formula & method & unit cell \\
\hline
ThNF (R-3m) & experiment & a = 4.009 Å, c = 20.239 Å \\
HoBiPt (F-43m, powder) & experiment & a = 6.632 Å \\
BH10C3NF4 (P21/m, 100 K) & experiment & 8.81 Å³ per atom \\
NaNd2OsO6 (P21/c, 294 K) & experiment & 12.94 Å³ per atom \\
CeCrS2O (C2/m) & experiment & 16.96 Å³ per atom \\
B2O3 (P31) & experiment & a = 4.336 Å, c = 8.34 Å, 9.05 Å³ per atom \\
CeMgIn (P-62m) & experiment & a = 7.749 Å, c = 4.777 Å \\
CaSO4 (Cmcm) & experiment & a = 6.993 Å, b = 6.242 Å, c = 7.001 Å, 12.73 Å³ per atom \\